Experimental results

formula	value (experimental) [A^3]
LaNbO4 (C2/c, powder): Unit-cell volume (4 formula units) of undoped monoclinic LaNbO4 at room temperature (0% As, the reference for As substitution on Nb)	332.79
Fe3Sn2 (R-3m, 295 K): Volume of the hexagonal cell (six formula units) of R-3m Fe3Sn2 under a hydrostatic pressure of 1 GPa at room temperature	483.6
GaPO4 (P3121, powder): Unit-cell volume (4 formula units) of GaPO4 in the low-cristobalite C2221 form instead of the quartz-type P3121 form; the value for the C2221 phase itself, not a difference	334.59
YGa2 (P6/mmm, powder): Volume per formula unit of the ambient AlB2-type phase under a hydrostatic pressure of 6.32 GPa (62.26 A^3 at zero pressure)	57.91
NbPO5 (Pnma): Unit-cell volume of the tetragonal P4/n polymorph of NbPO5, for a cell of two formula units (the value in that phase itself; it is denser than the Pnma phase)	167.42
ScF3 (Pm-3m, powder, 298 K): Cubic unit-cell volume at room temperature and ambient pressure with 40% of Sc replaced by Zr (charge balanced by interstitial F); smaller than the 64.640 A^3 of undoped ScF3	63.312
As2O3 (P21/c): Unit-cell volume (four formula units) with half the As replaced by Sb in an ordered way (AsSbO3, x = 0.5); it is about 3.1% larger than the 314.83 A^3 of pure claudetite As2O3	324.44
TiO2 (I41/amd): Unit cell volume of brookite (Pbca) TiO2 (8 formula units), against 136.30 A^3 for anatase (4 formula units); the change from anatase to brookite shrinks the volume per formula unit by 5.6%	257.38
P (R-3m, 298 K): Volume of the two-atom rhombohedral cell of A7 phosphorus under 6.05 GPa of hydrostatic pressure at 298 K (it falls to 27.918 A^3 at 9.72 GPa)	29.209
MgSO4 (Cmcm, powder, 295 K): Unit-cell volume (four formula units) of alpha-MgSO4 under a hydrostatic pressure of 2.52 GPa at room temperature, down from 265.55 A^3 at zero pressure	256.31
TiCoSb (F-43m, polycrystal): Cubic unit-cell volume of TiCoSb holding Co vacancies (about 2% by EDS, made with 4% excess Sb). It is smaller than the 203.72 A^3 of the stoichiometric sample with no Co vacancies in the same study, a contraction of about 0.08% that the authors attribute to the Co vacancies	203.55
Sb2Se3 (Pnma): Volume of the seven-coordinate Sb(1)X7 polyhedron (X = S, Se) at the sulfur end of the Sb2Se3-Sb2S3 series; it shrinks steadily from 40.0 cubic angstroms at the selenium end as S replaces Se	35.9
LaNbO4 (C2/c, powder, 293 K): Unit-cell volume (4 formula units) of monoclinic LaNbO4 with 10% of Nb replaced by Sb, at 20 °C	334.43